CsNiI₃ exhibits a band gap of 1.47 eV.

Consider Cs4HgSe4HO0.5, which has a band gap of 1.7 eV.